EuV2BiO8
Band gap: 2.64 eV

Bi(BO2)3
Band gap: 4.55 eV

Bi2Mo2O9
Band gap: 3.1 eV

BIT
Band gap: 3.1 eV

Mg3Sb1.2Bi0.8
Band gap: 0.24 eV

Bi3Te
Band gap: 0 eV